Y3Si5N9O has a 4.0 eV gap.

Eg(yttrium(III) oxide) = 5.6 eV.

Eg(YSeBO2) = 3.45 eV.

Yttrium niobate (YNbO4) is characterized by a gap of approximately 4.4 eV.

YB2C2 has a gap of 0 eV. It is a metal.

CsZnYSe3 is a semiconductor whose gap is 2.41 eV.

IrOsY is a metal (Eg = 0 eV).

YCrB4 has a gap of 0.2 eV.

The gap of IrSiY is 0 eV, as it is metallic.

The conduction band of yttrium scandium aluminum garnet (Y3Sc2Al3O12) lies around 6.0 eV above its valence band.